| composition | value [mol % Cu2S], lab-measured |
|---|---|
| Sc2S3 (Fddd, 1070 K): Solid solubility limit of copper, added as Cu2S, in Sc2S3 at 1070 K: the greatest Cu2S content of the Sc2S3-based solid solution along the Sc2S3-Cu2S join | 14 |